Y₂Mo₄O₁₅ exhibits a band gap of around 3.5 eV. For Rb1.54Cu0.77Ti7.23O16, E_g = 2.35 eV. Gd₂InSbO₇ is a semiconductor with a band gap of about 2.9 eV. E_g(lanthanum oxybromide (LaOBr)) = 5.35 eV. Lanthanum titanium trioxide is characterized by a band gap of around 0.2 eV. Take the band gap of CsNdTa₂O₇ to be 4.4 eV.